Measured properties

composition	value (measured) [1e-7 muB per Os per MPa]
Cd2Os2O7 (Fd-3m, powder, 50 K): Piezomagnetic coefficient at 50 K: rise in net magnetization along the stress axis per MPa of uniaxial compressive stress (compression counted positive), averaged over the random grain orientations of a powder rather than along [111]; all-in/all-out antiferromagnetic state, poled by cooling under stress in 10 kOe	3.49